Laboratory data

## KZn4SbO7 (P63mc, 293 K)
Experimental results
unit cell: a = 6.141 Å, c = 9.948 Å, 12.50 Å³ per atom

## C6H18Cl6N2Pb (Cmc21, phase II, orthorhombic layered Ruddlesden-Popper perovskite, 295 K)
Experimental results
unit cell: a = 26.725 Å, b = 8.019 Å, c = 7.812 Å

## C5H5CuIN2 (P-1, 200 K)
Experimental results
unit cell: 12.04 Å³ per atom

## Bi2Te2.685Se0.3Cl0.015 (R-3m)
Experimental results
unit cell: a = 4.359 Å, c = 30.369 Å

## Na5Ga16Au10 (P63/m, 293 K)
Experimental results
unit cell: a = 10.754 Å, c = 11.457 Å, 18.51 Å³ per atom

## Ca3GeH12S2O17 (P63/mmc, 296 K)
Experimental results
unit cell: a = 8.525 Å, c = 10.804 Å, 9.71 Å³ per atom

## ScVO4 (I41/amd, powder)
Experimental results
unit cell: a = 6.779 Å, c = 6.132 Å

## CeRhGe3 (I4mm)
Experimental results
unit cell: a = 4.402 Å, c = 9.993 Å

## C8H6N6NiZn (C2/c, 291 K)
Experimental results
unit cell: 13.96 Å³ per atom

## CuBiPdSe3 (P212121)
Experimental results
unit cell: a = 5.005 Å, b = 7.992 Å, c = 13.597 Å, 22.66 Å³ per atom

## ZrSnPd (F-43m)
Experimental results
unit cell: a = 6.321 Å, 21.05 Å³ per atom

## Pd3Pb (Pm-3m)
Experimental results
unit cell: a = 4.013 Å, 16.16 Å³ per atom

## HgPd (P4/mmm)
Experimental results
unit cell: a = 3.03 Å, c = 3.692 Å, 16.95 Å³ per atom

## Sc3CoC4 (Immm)
Experimental results
unit cell: a = 3.393 Å, b = 4.369 Å, c = 11.985 Å

## Mg3MnNi2 (Fd-3m, powder)
Experimental results
unit cell: a = 11.484 Å

## Cs3NiCl5 (I4/mcm, 293 K)
Experimental results
unit cell: a = 9.224 Å, c = 14.551 Å

## GdMnAsO (P4/nmm)
Experimental results
unit cell: a = 3.989 Å, c = 8.805 Å

## K2TiSi6O15 (P-1)
Experimental results
unit cell: 13.22 Å³ per atom

## Ca0.97Ti0.52Si1.5O5 (C2/c)
Experimental results
unit cell: b = 8.546 Å

## KCrNiF6 (Fd-3m)
Experimental results
unit cell: a = 10.24 Å

## Mn3Cu3O8 (Fd-3m, 295 K)
Experimental results
unit cell: a = 8.286 Å

## H4C6Br2O (P21/c, 150 K)
Experimental results
unit cell: 13.47 Å³ per atom

## CuC6N14H10Cl2 (P21/c, 293 K)
Experimental results
unit cell: 11.42 Å³ per atom

## Dy2Ti3Si4 (P41212)
Experimental results
unit cell: a = 6.977 Å, c = 12.814 Å, 17.33 Å³ per atom

## C5H8I2N2OS (P21/c)
Experimental results
unit cell: b = 6.106 Å

## AgAuCl4 (C2/c)
Experimental results
unit cell: c = 13.089 Å

## Na3Bi (P63/mmc, powder)
Experimental results
unit cell: a = 5.459 Å, c = 9.674 Å

## Ca4Al6SO16 (Pcc2, 298 K)
Experimental results
unit cell: a = 13.035 Å, b = 13.036 Å, c = 9.168 Å, 14.42 Å³ per atom

## Ge0.3Sn0.7Te (Fm-3m)
Experimental results
unit cell: a = 6.23 Å

## NaTaN2 (R-3m, powder, 293 K)
Experimental results
unit cell: a = 3.13 Å, c = 17.013 Å

## C18H18O5 (C2, 298 K)
Experimental results
unit cell: 9.27 Å³ per atom

## Na2ZnSe2 (Ibam, powder, 300 K)
Experimental results
unit cell: b = 11.683 Å